Experimental results

Task: give the experimental result for Ge5Ir3Nd2 (Ibam, down to 1.8 K, by magnetic susceptibility, on a polycrystal).
Answer: magnetic order antiferromagnetic

Task: give the experimental result for Mn3GaC (Pm-3m, with k = (1/2, 1/2, 1/2)).
Answer: magnetic order antiferromagnetic

Q: What magnetic order has been measured for TbCuAs2 (P4/nmm, of the Tb moments, in an incommensurate pattern with two propagation vectors, at 2.5 K, by neutron diffraction, on a polycrystal, for Tb)?
A: antiferromagnetic.

Task: give the experimental result for Gd3Fe5O12 (Ia-3d).
Answer: magnetic order ferrimagnetic

Task: give the experimental result for C2GdNi (Amm2, of the Gd moments, at low temperature, for Gd).
Answer: magnetic order antiferromagnetic

Task: give the experimental result for CaIrO3 (Pnma, a Pauli paramagnet).
Answer: magnetic order none

Task: give the experimental result for MnSbPd2 (Fm-3m, on a chemically ordered alloy).
Answer: magnetic order ferromagnetic

Task: give the experimental result for Ge2MgSm2 (P4/mbm, at low temperature).
Answer: magnetic order antiferromagnetic

Task: give the experimental result for Dy2Ge5Ir3 (Ibam, down to 1.8 K, by magnetic susceptibility, on a polycrystal).
Answer: magnetic order antiferromagnetic

Q: What magnetic order has been measured for Ge12Pt4U (Im-3)?
A: none.

Task: give the experimental result for LaCo2Si2 (I4/mmm, at a low temperature).
Answer: magnetic order none

Task: give the experimental result for GdN (Fm-3m, at 10 K, by SQUID magnetometry, on a film 14 nm thick).
Answer: magnetic order ferromagnetic